Bandgap
- Ir₂Th: 0 eV
- iridium triiodide (IrI₃): 1.49 eV